The accepted value for the bandgap of CuIn0.88Ga0.12Se2 is about 1.02 eV. Ba₃Fe₂O₅Cu₂S₂ exhibits a bandgap of approximately 1.03 eV.